Measured properties

- Cr2O3 (R-3c, powder): Relative pressure coefficient (1/TN)(dTN/dP) of the antiferromagnetic Néel temperature of Cr2O3; positive means TN rises under compression: value (experimental) 0.0091 GPa^-1